BaCu₃GaS₄ possesses a forbidden gap of around 2.2 eV. The forbidden gap of barium nickel tungstate is about 3.2 eV. The forbidden gap in BGGSe (BaGa₂GeSe₆) amounts to approximately 2.22 eV. For BaFe₂S₃, the forbidden gap is 0.16 eV. Consider Ba₂In₂Si₃O₁₀S, which has a forbidden gap of around 4.64 eV. What is the forbidden gap of Ba₂Ca(BO₂)₆? It is 6.97 eV.